Cd(LuS2)2 is characterized by a band gap of 2.5 eV.

Consider KEuGeS4, which has a band gap of about 1.71 eV.

It takes 1.39 eV to lift an electron across the band gap of Ag8GeS6.

How wide is the band gap in K2Ag2Sn2S6? It's 2.43 eV.